Zr0.25Nb0.75 has a gap of 0 eV. It is a metal.

The gap of Zr₅Sb₃ is 0 eV, as it is metallic.

ZrNi₂Al is a metallic conductor, and has no gap.

The gap of Zr₇₅Rh₂₅ is 0 eV, as it is metallic.

RhZr is a metal (Eg = 0 eV).

ZrNiSn is a narrow-gap material whose gap is around 0.46 eV.